| Crystal | Band gap (eV) |
|---|---|
| SnS1.4Se0.6 | 1.65 |
| CsCu5Se3 | 1.4 |
| Tl3AsSe3 | 1.3 |
| ZnAl2Se4 | 3.5 |
| Ba2Cr4GeSe10 | 0.64 |
| CsSc(SeO3)2 | 5.2 |